What is the band gap of ZnSnSb2? It is 0.4 eV.

LaZn11 is metallic, so its band gap is 0 eV.

The valence and conduction bands of Zn2PN3 are separated by about 3.7 eV.

LiZnN and ZnP2 (P41212) have band gaps of 1.98 and 2.21 eV, respectively.

For CaZn2N2, the band gap is approximately 1.9 eV.